What is the bandgap of FeSi? It is 0.06 eV.

Tl2SiS3 is a semiconductor whose bandgap is about 2.6 eV.

SiMo3 is metallic, so its bandgap is 0 eV.

The conduction band of SiP lies 1.71 eV above its valence band.